| Crystal | Eg (eV) |
|---|---|
| Zn0.9Ga0.1N0.1O0.9 | 2.82 |
| UCoGa | 0 |
| Y₃GaS₆ | 2.88 |
| Ga₃Zr | 0 |
| LiGaTe₂ | 2.31 |
| Co₂FeGa | 0 |